Values from experiment

According to lab measurements, C6H14O2NBr (Cc, 294 K) has a unit cell of 9.48 Å³ per atom.
According to lab measurements, Ba4B11O20F (Cmc21, 296 K) has a unit cell of a = 18.811 Å, b = 10.715 Å, c = 8.603 Å, 12.04 Å³ per atom.
In the laboratory, KYbSe2 (R-3m, 293 K) shows a unit cell of a = 4.111 Å, c = 22.697 Å, 27.68 Å³ per atom.
According to lab measurements, KIO4 (I41/a, 150 K) has a unit cell of a = 5.704 Å, c = 12.478 Å.
According to lab measurements, YbCdAu (Pnma) has a unit cell of a = 7.316 Å, b = 4.329 Å, c = 8.758 Å, 23.12 Å³ per atom.
According to lab measurements, CoGa3 (P42/mnm) has a unit cell of a = 6.23 Å, c = 6.431 Å.
In the laboratory, YbZnCu4 (F-43m) shows a unit cell of a = 7.046 Å.
In the laboratory, MnOOH (Pnma, groutite (diaspore type), Pnma setting, 298 K) shows a unit cell of a = 10.667 Å, b = 2.871 Å, c = 4.554 Å.
In the laboratory, EuCuP (P63/mmc) shows a unit cell of a = 4.123 Å, c = 8.2 Å.
According to lab measurements, C17H10 (C2, 298 K) has a unit cell of 11.76 Å³ per atom.
According to lab measurements, Ce3Al (P21/m) has a unit cell of 28.43 Å³ per atom.
According to lab measurements, Ca0.67Mg0.33Ni2 (Fd-3m, 297 K) has a unit cell of a = 7.051 Å.
In the laboratory, Y2Au5F21 (P2/c) shows a unit cell of 15.16 Å³ per atom.
In the laboratory, LaTaO4 (Cmc21) shows a unit cell of a = 3.935 Å, b = 14.757 Å, c = 5.633 Å, 13.63 Å³ per atom.
In the laboratory, ZnTe (F-43m, film) shows a unit cell of a = 6.11 Å.
In the laboratory, Ti2Pd (I4/mmm) shows a unit cell of a = 3.09 Å, c = 10.054 Å, 16.00 Å³ per atom.